CsAu(IO3)4 is known to have a band gap of around 2.6 eV.

CeAu2Si2 has no band gap: it is a metal.